Values from experiment

In the laboratory, CsPbI3 (Pnma, film, orthorhombic perovskite) shows an ionisation energy of 6.2 eV.

According to lab measurements, MnTe (P63mc, film) has an ionisation energy of 5 eV.

In the laboratory, Si (Fd-3m, (111) face) shows an ionisation energy of 5.3 eV.

In the laboratory, NiO (Fm-3m, film) shows an ionisation energy of 5.3 eV.

According to lab measurements, Ge (Fd-3m, surface, (001) face, diamond) has an ionisation energy of 5 eV.

According to lab measurements, InCuSe2 (I-42d, (011) face) has an ionisation energy of 5.7 eV.

According to lab measurements, SnS (Pnma, (100) face) has an ionisation energy of 4.7 eV.

According to lab measurements, CsPbCl3 (Pm-3m, film, cubic perovskite) has an ionisation energy of 6.8 eV.

In the laboratory, BaCuSeF (P4/nmm, film) shows an ionisation energy of 5.2 eV.

According to lab measurements, CuCSN (R3m, 3-layer polytype, film) has an ionisation energy of 5.7 eV.